The gap of strontium yttrium niobate (Sr2YNbO6) is about 3.9 eV. For Pb2Nb2Se4O15, E_g = 3.15 eV. Consider Na2Nb4O11, which has a gap of about 3.6 eV. Lu3NbO7's gap is about 3.8 eV. Triniobium aluminide (Nb3Al) is metallic, so its gap is 0 eV. The gap of Nb5Sb4 is 0 eV, as it is metallic. The gap of Nb0.6Ru0.4 is 0 eV, as it is metallic. For Nb6Sn5, the gap is zero. GaNb4S8 and triniobium octachloride have gaps of 0.13 and 1.12 eV, respectively.